Experimental results

Experiments find that Tm2Ge2O7 (P41212) has a unit cell of a = 6.764 Å, c = 12.289 Å, 12.78 Å³ per atom.
Experiment gives SmNbO4 (C2/c, powder) a unit cell of c = 5.121 Å.
Experiments find that PbSe2 (I4/mcm, powder) has a unit cell of a = 6.427 Å, c = 7.703 Å.
Experiments find that BeP2H4O4 (P41212, 293 K) has a unit cell of a = 5.012 Å, c = 20.051 Å, 11.45 Å³ per atom.
Experiment gives C30H16N9 (P-1, 100 K) a unit cell of a = 7.727 Å, b = 13.142 Å, c = 13.315 Å.
Experiments find that KCuWS4 (I-4) has a unit cell of a = 7.948 Å, c = 5.452 Å.
Experiments find that CuHgSeBr (Pmma) has a unit cell of a = 10.201 Å, b = 4.312 Å, c = 9.256 Å, 25.45 Å³ per atom.
Experiment gives NbFeSb (F-43m, powder, 300 K) a unit cell of a = 5.956 Å.